| Compound | E_g (eV) |
|---|---|
| KIO3 | 4.02 |
| KAgCdS2 | 1.92 |
| KZn2BO3Br2 | 5.93 |
| KV3O8 | 1.91 |
| KBr | 7.4 |
| K2Hg3Ge2S8 | 2.7 |